Another example is NiC2(SN)2, with a gap of 2.5 eV. Another example is NiBr2, with a gap of around 3.5 eV. VNi2Al has a gap of 0 eV. It is a metal. YNi4B has no gap: it is a metal.